In4Se3 possesses a bandgap of 0.65 eV.

In1.2Ga0.8HgSe4 is a semiconductor. Its bandgap is about 1.79 eV.

Cu0.8Ag0.2In5S8 has a bandgap of 1.34 eV.

Hf2InC has a bandgap of 0 eV. It is a metal.